MnSe
Gap: 2.5 eV

Cs4HgSe4HO0.5
Gap: 1.7 eV

LiGaSe2
Gap: 3.57 eV

Ba3SnSb2Se8
Gap: 0.97 eV